It takes 1.59 eV to lift an electron across the bandgap of copper manganese tin sulfide (Cu2MnSnS4).

The accepted value for the bandgap of Cu3LuS3 is around 1.5 eV.

CuLaPbS3 and Cu3DyS3 have bandgaps of 1.5 and 1.6 eV, respectively.

Copper iron disulfide is characterized by a bandgap of around 0.53 eV.

CZGSe is known to have a bandgap of approximately 1.63 eV.

Another example is Rb4CuSb2Cl12, with a bandgap of around 0.9 eV.

Distrontium copper trioxide has a bandgap of 1.5 eV.

NdCuTeO and Ba3Sc2Cu2S2O5 have bandgaps of 2.26 and 3.27 eV, respectively.